| Compound | E_g (eV) |
|---|---|
| SnS1.7Se0.3 | 1.87 |
| rhodium diselenide | 0.6 |
| Cs2FeP2Se6 | 2.02 |
| Pb0.88Ge0.12Se | 0.28 |
| CuGaS1.5Se0.5 | 2.29 |
| TaAgSe2O7 | 3.55 |
| RbAgSe4 | 1.58 |
| Tl2SnSe3 | 1.3 |
| Zn0.9Mn0.1Ga2Se4 | 2.34 |
| ErMo6Se8 | 0 |